Values from experiment

Researchers measured C4H5N3I2 (P-1, 150 K) and found that its unit cell is 14.32 Å³ per atom. Researchers measured Al1.984Fe0.054Si0.972O5 (Pnma) and found that its unit cell is b = 5.776 Å. Researchers measured CeRu4As12 (Im-3) and found that its unit cell is a = 8.491 Å. Researchers measured C7H5ClO2 (P21, 298 K) and found that its unit cell is 11.10 Å³ per atom. When BaC6 (P63/mmc, polycrystal) is measured, the unit cell is a = 4.291 Å. When Ag0.572Pd0.428 (Fm-3m, 134 nm) is measured, the unit cell is a = 3.997 Å. When Ba2InBiS5 (Cmc21, 293 K) is measured, the unit cell is a = 4.253 Å, b = 18.252 Å, c = 12.685 Å, 27.36 Å³ per atom. When BiBr3 (P21/c) is measured, the unit cell is 33.01 Å³ per atom. When YPt2 (Fd-3m) is measured, the unit cell is a = 7.59 Å, 18.22 Å³ per atom. Researchers measured SmTe (Fm-3m) and found that its unit cell is a = 6.595 Å. When NbN (P63/mmc) is measured, the unit cell is a = 2.967 Å, c = 5.538 Å, 10.55 Å³ per atom. Researchers measured WC (P-6m2) and found that its unit cell is a = 2.902 Å, c = 2.831 Å, 10.32 Å³ per atom. Researchers measured SmAsTe (Pnma, 153 K) and found that its unit cell is a = 7.618 Å, b = 4.082 Å, c = 9.991 Å. Researchers measured SrAu3In3 (Pmmn) and found that its unit cell is b = 7.759 Å. Researchers measured Rb5ThP3S12 (P21/c, 163 K) and found that its unit cell is 28.06 Å³ per atom. When Nd3WO6Cl3 (P63/m) is measured, the unit cell is a = 9.255 Å, c = 5.341 Å. Researchers measured Cs3FeMo4O15 (P21/c, 293 K) and found that its unit cell is 18.21 Å³ per atom. Researchers measured BaMn3P3O12 (Imma, 296 K) and found that its unit cell is a = 10.304 Å, b = 14.016 Å, c = 6.713 Å, 12.76 Å³ per atom. When SrCO3 (Pnma) is measured, the unit cell is a = 6.027 Å, b = 5.107 Å, c = 8.414 Å, 12.95 Å³ per atom. Researchers measured MnRhBi3 (Cmmm, powder, orthorhombic layered, 100 K) and found that its unit cell is a = 8.84 Å, b = 13.653 Å, c = 4.116 Å. When Sm2SbO2 (I4/mmm, 293 K) is measured, the unit cell is c = 13.323 Å. Researchers measured BiCuSeO (P4/nmm, powder) and found that its unit cell is a = 3.927 Å, c = 8.926 Å. When PbTaSe2 (P-6m2, alpha phase, hexagonal) is measured, the unit cell is a = 3.45 Å, c = 9.35 Å. Researchers measured Pd5AlI2 (I4/mmm, tetragonal van der Waals layered, 101 K) and found that its unit cell is a = 4.034 Å, c = 19.469 Å. When H8PbC6I4N4 (C2/c, 223 K) is measured, the unit cell is 17.26 Å³ per atom. Researchers measured CaAlSi (P6/mmm) and found that its unit cell is a = 4.191 Å. When NaAlSi2O6 (C2/c, 55 K) is measured, the unit cell is 10.02 Å³ per atom. Researchers measured LiPd (Pm-3m) and found that its unit cell is a = 2.977 Å, 13.19 Å³ per atom. When SnSe2 (P-3m1, powder, 1T, CdI2-type) is measured, the unit cell is c = 6.137 Å. Researchers measured Tl2Pt (I4/mcm) and found that its unit cell is a = 6.822 Å, c = 5.565 Å, 21.58 Å³ per atom. When TiN (Fm-3m, rocksalt) is measured, the unit cell is a = 4.238 Å. When C4H4N6O5 (P21/c, powder, 295 K) is measured, the unit cell is a = 5.723 Å.